EuCu2SnSe4 (E_g = 1.55 eV) is a semiconductor. MgSrSnSe4 is characterized by a band gap of 1.8 eV. Sn3O4 is characterized by a band gap of around 2.9 eV. Pb0.8Sn0.2Te is characterized by a band gap of about 0.2 eV. It takes about 1.79 eV to lift an electron across the band gap of Tl0.8In0.8Sn0.2Se2. Na4SnSe4 has a 2.17 eV band gap.